Some typical values of the band gap are 2.14 eV for NbCu3Se4, 0 eV for NbSi2, 0 eV for Nb3Pt, 0 eV for NbPS, 1.7 eV for BaNbO2N, 0 eV for Nb3Sn2, 3.35 eV for Ba0.4Sr0.6Nb2O6, 0 eV for AlNb2, 3.55 eV for BaNb2P2O11 and 0 eV for Nb3Si.